| Material | Band gap (eV) |
|---|---|
| lutetium manganite (LuMnO3) | 1.1 |
| Mn0.55Zn0.45GeN2 | 2.6 |
| MnP4 (C2/c) | 0.28 |
| BiMn2O5 | 1.2 |
| Zn0.88Mn0.12Te | 2.32 |
| manganese orthotellurate (Mn3TeO6) | 2.6 |